Experimental results

According to lab measurements, Fe2P (P-62m, 295 K) has a resistivity of 224 μΩ cm.